Take the band gap of LaTa3O9 to be 3.87 eV.

LiNb0.94Ta0.06O3 is a wide-gap material. Its band gap is about 3.87 eV.

What is the band gap of TaTe2? It has none, as it is a metal.

For BaSrTa2(NO2)2, Eg = 1.95 eV.

What is the band gap of RhTa? It has none, as it is a metal.

Eg(CsTaN2) = 2.2 eV.